| Material | $E_g$ (eV) |
|---|---|
| Bi₂TeSe₂ | 0.25 |
| AuTeI | 0.9 |
| Te | 0.33 |
| Co₂Ge₃Te₃ | 0.77 |
| CuBaSiTe₃ | 1.65 |
| Cd0.2945Hg0.7055Te | 0.22 |